{"formula": "TiPd (Pmma): Austenite finish temperature (orthorhombic B19 to cubic B2, on heating) of TiPd with 10% of the Ti replaced by Zr (5 at% Zr), lowered from 587 degC in undoped TiPd", "source": "lab-measured", "value [degC]": 508}
{"formula": "VO2 (P42/mnm, film): Rutile-to-monoclinic (metal-to-insulator) transition temperature on cooling of VO2 with 5 at% La replacing V (undoped film: 57.1 degC)", "source": "lab-measured", "value [degC]": 55.2}
{"formula": "BaFeO3 (Pm-3m, powder): Approximate temperature of the reversible transition from rhombohedral (below) to cubic perovskite (above) in oxygen-deficient BaFeO3-δ with 5% of the Fe replaced by In, in air", "source": "lab-measured", "value [degC]": 400}
{"formula": "LaNbO4 (C2/c, powder): Temperature of the ferroelastic transition from monoclinic fergusonite (below) to tetragonal scheelite (above) in LaNbO4 with 30% of Nb replaced by Sb; about 500 °C without Sb", "source": "lab-measured", "value [degC]": 15}
{"formula": "Ti3Al (P63/mmc, polycrystal): Temperature at which Al-rich D019-ordered Ti3Al, coexisting with TiAl and B2 beta, transforms to disordered hcp alpha, with 9.4 at% Nb in the alloy (Ti-39.8Al-9.4Nb); 1137 C without Nb", "source": "lab-measured", "value [degC]": 1171}
{"formula": "CuNi2Sn (Fm-3m, polycrystal): Temperature at which the orthorhombic 2H phase (beta-Cu3Ti type, Pmmn) reverts to the cubic D03 phase (Fm-3m) on heating, in Ni-20Cu-25Sn (at.%), which is richer in Ni than Ni2CuSn (25 at.% Cu). The alloy is all cubic above it, and the two phases coexist below it", "source": "lab-measured", "value [degC]": 630}
{"formula": "TiC (Fm-3m, polycrystal): Critical (consolute) temperature of the miscibility gap in rock-salt Ti1-xHfxC: above it TiC and HfC mix at all x, below it the solid solution unmixes into Ti-rich and Hf-rich carbides", "source": "lab-measured", "value [degC]": 1780}
{"formula": "Ni4Mo (I4/m): Order-disorder critical temperature (ordered D1a to disordered fcc) of Ni4Mo with 0.74 wt.% Cr (0.94 at.%) added at a fixed Ni:Mo ratio of 4:1; lowered from 868 degC without Cr", "source": "lab-measured", "value [degC]": 845}
{"formula": "NbRu (P4/mmm): Approximate temperature of the transition of NbRu from the tetragonal phase (stable above) to the beta'' phase (stable below), which is reported as either orthorhombic or monoclinic", "source": "lab-measured", "value [degC]": 750}
{"formula": "Ir (Fm-3m): Approximate temperature below which the fcc Ir-Pt solid solution was reported to separate into Ir-rich and Pt-rich phases (miscibility gap, a sign of unfavourable mixing), by Raub and Plate in 1959; the gap is disputed, and later anneals at 1000 °C showed no separation", "source": "lab-measured", "value [degC]": 977}
{"formula": "BeO (P63mc): Temperature at which wurtzite (alpha) BeO transforms to tetragonal P42/mnm (beta) BeO at ambient pressure (± 7 °C, IPTS 1968); the reverse change on cooling comes about 20 °C lower", "source": "lab-measured", "value [degC]": 2107}
{"formula": "TiAl3 (I4/mmm, polycrystal): Approximate lowest temperature to which the D022 (TiAl3-type) structure persists on cooling when 32% of the Ti is replaced by Zr; the D023 (ZrAl3-type) structure forms again at 600-650 degC", "source": "lab-measured", "value [degC]": 650}
{"formula": "Ti (P6/mmm, polycrystal): Temperature up to which metastable omega-Ti survives on heating at ambient pressure before reverting to alpha, in Ti with a nominal 3.3 at.% Co, raised from 180 degC in pure Ti (a kinetic limit that depends on heating rate)", "source": "lab-measured", "value [degC]": 415}
{"formula": "LiTaO3 (R3c, polycrystal): Ferroelectric Curie temperature of Li(1-3x)Mg(4x)Ta(1-x)O3 at x = 0.103 (0.41 Mg per formula, four Mg replacing three Li and one Ta, at the solubility limit); it rises with Mg from the roughly 660 °C quoted for undoped stoichiometric LiTaO3", "source": "lab-measured", "value [degC]": 765}
{"formula": "BeO (P63mc): Temperature at which wurtzite (alpha) BeO transforms to tetragonal P42/mnm (beta) BeO on heating at ambient pressure; the reverse transition lies about 20 degC lower; uncertainty 7 degC", "source": "lab-measured", "value [degC]": 2107}
{"formula": "GaFe2Ni (F-43m, polycrystal): Chemical order-disorder temperature of stoichiometric Fe2NiGa: inverse Heusler (Hg2CuTi-type) order below, B2 order above, where Ga mixes with the Fe sublattice that has 4 Fe and 4 Ni neighbours (and Ni with the other Fe sublattice)", "source": "lab-measured", "value [degC]": 686}
{"formula": "Bi2Pt (P31m, powder): Temperature above which cubic pyrite-type (beta, Pa-3) PtBi2 has wholly transformed, on heating, into the high-temperature gamma phase (trigonal P31m, indexed as hexagonal). It marks the end of the transformation, not an equilibrium point: gamma peaks first appear at 260 degC", "source": "lab-measured", "value [degC]": 500}
{"formula": "BaTiO3 (Amm2, powder): Temperature of the ferroelectric orthorhombic (Amm2) to ferroelectric tetragonal transition with 45% of Ba replaced by Sr; lower than the 12 degC of undoped BaTiO3 in the same study", "source": "lab-measured", "value [degC]": -73}
{"formula": "Y (P63/mmc): Temperature of the structural transition of yttrium from hcp (stable below) to bcc (stable above) at ambient pressure (uncertainty 8 degC)", "source": "lab-measured", "value [degC]": 1485}
{"formula": "Co (Fm-3m, polycrystal): Ferromagnetic Curie temperature of fcc Co with 12.2% Cu in solid solution (weight or atomic per cent not stated); it falls to this value from that of pure Co as Cu is added", "source": "lab-measured", "value [degC]": 1065}
{"formula": "AlVFe2 (Fm-3m, powder): Chemical order-disorder temperature of Fe2VAl from partly disordered B2 to fully disordered A2, above which Fe also mixes with V and Al (Fe-on-V, Fe-on-Al, V-on-Fe and Al-on-Fe antisites). It is a transition temperature, not a single defect's formation energy", "source": "lab-measured", "value [degC]": 1190}
{"formula": "LiTaO3 (R3c, polycrystal): Ferroelectric Curie temperature of Mg-doped LiTaO3 of nominal composition Li0.92Mg0.23Ta0.92O3 (Mg replacing both Li and Ta); higher than the roughly 660 °C quoted for undoped stoichiometric LiTaO3", "source": "lab-measured", "value [degC]": 710}
{"formula": "ThSi2 (I41/amd): Annealing temperature at which tetragonal I41/amd alpha-ThSi2 converts to hexagonal AlB2-type beta-ThSi2, so the AlB2 type is the more stable form there; a lower bound on the equilibrium transition temperature, not the transition point itself", "source": "lab-measured", "value [degC]": 850}
{"formula": "ZrSi (Cmcm, polycrystal): Temperature of the polymorphic transition of ZrSi between the FeB-type Pnma form (alpha, stable below) and the CrB-type Cmcm form (beta, stable above); Pnma to Cmcm is endothermic on heating, so Pnma has the lower enthalpy", "source": "lab-measured", "value [degC]": 1550}
{"formula": "Bi2Pt (P31m): Temperature of the equilibrium transition between cubic pyrite-type (beta, Pa-3) and trigonal (gamma, P31m) PtBi2 at ambient pressure. Cubic to trigonal is endothermic on heating, so the cubic phase has the lower enthalpy and is the stable one of the two below this temperature", "source": "lab-measured", "value [degC]": 420}
{"formula": "Li (Im-3m): Monotectic temperature of the Li-Na system: the temperature, lowered from pure lithium's melting point, at which solid bcc Li freezes out of Na-saturated liquid lithium (97.0 mol% Li, 3.0 mol% Na; this is the liquid's composition, not the solid's)", "source": "lab-measured", "value [degC]": 170.75}
{"formula": "La (P63/mmc, polycrystal): Temperature at which fcc La transforms to bcc on heating at ambient pressure; bcc is the stable phase from there to the melting point", "source": "lab-measured", "value [degC]": 868}
{"formula": "LaNbO4 (I41/a): Approximate ferroelastic transition temperature (tetragonal scheelite above, monoclinic fergusonite below) of LaNbO4 with no Ta, the starting point of the LaNb1-xTaxO4 series, in which it rises linearly with x", "source": "lab-measured", "value [degC]": 500}
{"formula": "Sr2Ta2O7 (Cmcm, polycrystal): Structural ordering temperature (superlattice or incommensurate modulation, whose electron-diffraction spots vanish on heating) of Sr2(Ta1-xNbx)2O7 with x = 0.1 to 0.9: about 200 degC at every composition, rising continuously with Nb from 170 degC in Sr2Ta2O7 to 215 degC in Sr2Nb2O7", "source": "lab-measured", "value [degC]": 200}
{"formula": "PbS (Fm-3m, polycrystal): Melting temperature of rock-salt PbS under a pressure of 5.9 kbar (the temperature itself, not a shift; up from 1115 °C at 1 atm)", "source": "lab-measured", "value [degC]": 1191}
{"formula": "ZnNi (Pm-3m): Peritectoid temperature on the Ni-rich side, above which tetragonal P4/mmm NiZn (50.0 at.% Zn) changes to CsCl-type beta NiZn (51.6 at.% Zn) plus some fcc Ni solid solution; the CsCl type is the high-temperature form", "source": "lab-measured", "value [degC]": 804}
{"formula": "TiH2 (I4/mmm): Temperature of the tetragonal (bct, I4/mmm) to cubic (fcc) transition of TiH2 under a pressure of 8.7 GPa; pressure raises it from around room temperature at ambient pressure", "source": "lab-measured", "value [degC]": 200}